Experimental results

| formula | value [A per unit x], lab-measured |
|---|---|
| InCuSe2 (I-42d): Slope da/dx of the lattice constant a with the fraction x of In replaced by Ga in CuIn1-xGaxSe2, linear fit over x = 0 to 1 from a = 5.791 A at x = 0; negative means the lattice shrinks with Ga | -0.168 |
| InTe (I4/mcm, polycrystal): Slope da/dx of the tetragonal lattice constant a with the fraction x of Te replaced by Se in InTe1-xSex, from a linear fit over x = 0 to 0.5 with a = 8.4343 A at x = 0 (negative: a shrinks as Se is added) | -0.284 |